tetracesium lead hexabromide (Cs₄PbBr₆)
Band gap: 3.9 eV

lanthanum bromide
Band gap: 5.3 eV